The band gap is 0 eV for TaNi₂Al, 0 eV for ZrAl₂, 7.0 eV for Ca₁₂Al₁₄O₃₃, 0 eV for CaAlSi, 4.39 eV for CuAlBr₄, 2.5 eV for Al₂Te₃, 0 eV for Mn₃AlN, 0 eV for UCoAl, 2.33 eV for Al0.44In0.56P and 0 eV for Ca₂Al₃Si₄.